The band gap of PtCo is 0 eV, as it is metallic.

What is the band gap of PtTh? It has none, as it is a metal.

With a band gap of 0.08 eV, Ce3Pt3Sb4 is a narrow-gap material.

The band gap of SrPt2As2 is 0 eV, as it is metallic.

SrPt2 has no band gap: it is a metal.

Platinous sulfide (PtS) has a band gap of approximately 0.64 eV.

UPt2Ge2 has a band gap of 0 eV. It is a metal.

For PtSb, the band gap is zero.

The band gap of Ge12Pt4Th is 0 eV, as it is metallic.

U2PtC2 has no band gap: it is a metal.